La₃Rh₄Sn₁₃
Band-gap energy: 0 eV

GeSnS₃
Band-gap energy: 2.23 eV

ErMn₆Sn₆
Band-gap energy: 0 eV

Sn2SbS1.5Se0.5I3
Band-gap energy: 1.55 eV

Rb₂Sn₄S₉
Band-gap energy: 2.56 eV

Ni₃Sn
Band-gap energy: 0 eV